Band gap
- NaCu5S3: 0.49 eV
- CaGa2S4: 4.2 eV
- Ba2As1.25Sb0.75S5: 1.82 eV
- BaPrCuS3: 2.1 eV